{"formula": "SrMo0.89Co0.11O4 (I41/a)", "source": "experimental", "unit cell": "a = 5.38 Å, c = 12.043 Å"}
{"formula": "Ba2As2S5 (Pca21)", "source": "experimental", "unit cell": "a = 17.345 Å, b = 9.256 Å, c = 11.946 Å, 26.64 Å³ per atom"}
{"formula": "NaTbTe2 (R-3m, powder, alpha-NaFeO2 type, rhombohedral, 300 K)", "source": "experimental", "unit cell": "a = 4.411 Å, c = 22.456 Å"}
{"formula": "FeSe (P4/nmm, powder, tetragonal, PbFCl-like, 300 K)", "source": "experimental", "unit cell": "a = 3.772 Å"}
{"formula": "TiS (P63/mmc)", "source": "experimental", "unit cell": "a = 3.3 Å, c = 6.44 Å, 15.18 Å³ per atom"}
{"formula": "CeNiSn (Pnma)", "source": "experimental", "unit cell": "a = 7.54 Å, b = 4.602 Å, c = 7.614 Å"}
{"formula": "VP3H2O10 (P21/c)", "source": "experimental", "unit cell": "11.56 Å³ per atom"}
{"formula": "Ce4S3N2 (Pnnm)", "source": "experimental", "unit cell": "a = 6.443 Å, b = 15.541 Å, c = 4.042 Å"}
{"formula": "Mn4N0.8 (Pm-3m)", "source": "experimental", "unit cell": "a = 3.836 Å"}
{"formula": "NiP4O11 (P-1)", "source": "experimental", "unit cell": "12.17 Å³ per atom"}
{"formula": "Pr2O3 (P-3m1, powder)", "source": "experimental", "unit cell": "a = 3.854 Å, c = 6.007 Å"}
{"formula": "NaLiH6C6O7 (P-1, 300 K)", "source": "experimental", "unit cell": "9.49 Å³ per atom"}
{"formula": "SbO2 (Pna21)", "source": "experimental", "unit cell": "a = 5.434 Å, b = 4.809 Å, c = 11.779 Å"}
{"formula": "UNI (P4/nmm)", "source": "experimental", "unit cell": "a = 3.99 Å, c = 9.2 Å"}
{"formula": "Ba3GeI2 (Fddd)", "source": "experimental", "unit cell": "a = 10.064 Å, c = 29.605 Å"}
{"formula": "BaFe2S3 (Cmcm)", "source": "experimental", "unit cell": "a = 8.784 Å, b = 11.219 Å, c = 5.286 Å, 21.70 Å³ per atom"}